Sr2SiS4
Gap: 4.35 eV

PrSi2
Gap: 0 eV

Al2SiO5
Gap: 9.4 eV

IrSiZr
Gap: 0 eV

Ru2Si3 (orthorhombic)
Gap: 1.08 eV

LaPd2Si2
Gap: 0 eV

SmInO3
Gap: 4.12 eV

KSmGeSe4
Gap: 2.2 eV

CsCdSmSe3
Gap: 2.47 eV

CsSmGeSe4
Gap: 2.2 eV